Band gap
- AgIO4: 1.69 eV
- NaCu2O2: 2.25 eV
- SrBi2O6: 1.93 eV
- BaNbO(IO3)5: 3.64 eV
- Ag2Ta4O11: 3.9 eV
- Nb3O7F: 3.39 eV
- NiWO4: 2.97 eV
- Mg3Al2Si3O12: 8.7 eV
- La3NbO7: 3.9 eV
- MgSn(OH)6: 4.09 eV